Cs2MoP2O9 (Pbca, 296 K) by measurement -> unit cell a = 8.39 Å, b = 9.38 Å, c = 25.31 Å, 17.8 Å³ per atom
Cu3AsS4 (Pmn21) by measurement -> unit cell a = 7.41 Å, b = 6.44 Å, c = 6.16 Å, 18.4 Å³ per atom
Th2N2Bi (I4/mmm) by measurement -> unit cell a = 4.08 Å, c = 13.62 Å
CdNi3N (Pm-3m) by measurement -> unit cell a = 3.85 Å, 11.4 Å³ per atom
ErTiGe (P4/nmm, powder) by measurement -> unit cell a = 4 Å, c = 7.52 Å
LiGaSi2O6 (P21/c, 250 K) by measurement -> unit cell 10.1 Å³ per atom
Lu6Ge4O17 (P2/c) by measurement -> unit cell 13.5 Å³ per atom
Hf3Nb2Ga3 (P63/mcm) by measurement -> unit cell a = 7.88 Å, c = 5.45 Å, 18.3 Å³ per atom
Li2BaSi (Pmmn, 295 K) by measurement -> unit cell a = 6.74 Å, b = 4.68 Å, c = 6.26 Å
LaTl3 (Pm-3m) by measurement -> unit cell a = 4.8 Å
C2H6AlCl3Se (Pbcm, 100 K) by measurement -> unit cell a = 6.21 Å, b = 12.6 Å, c = 10.48 Å
NaZnBi (P4/nmm) by measurement -> unit cell a = 4.51 Å, c = 7.6 Å
Bi2MoO6 (Pca21) by measurement -> unit cell a = 5.49 Å, b = 16.23 Å, c = 5.51 Å, 13.6 Å³ per atom
K5SnAs3 (P21/c, 293 K) by measurement -> unit cell 32.3 Å³ per atom
Rb2TiI6O18 (R-3, 296 K) by measurement -> unit cell a = 11.38 Å, c = 11.43 Å, 15.8 Å³ per atom
Tb3Sc2Ga3O12 (Ia-3d, powder, 295 K) by measurement -> unit cell a = 12.54 Å